The gap is 2.91 eV in CsEuCl3, against 0.68 eV in EuMn2P2. Eu3In2P4 is a semiconductor with a gap of about 0.5 eV. The accepted value for the gap of KEuSiS4 is 1.72 eV.